Ag5SbS4 is a semiconductor. Its band gap is 1.6 eV.

C20H6F12N2S2 is known to have a band gap of around 2.91 eV.

SrGe2O3S2 has a 3.73 eV band gap.

Mo6S8Tb is metallic, so its band gap is 0 eV.

The conduction band of As2S3 lies 2.5 eV above its valence band.

Consider ZnHg3S2Cl4, which has a band gap of 2.65 eV.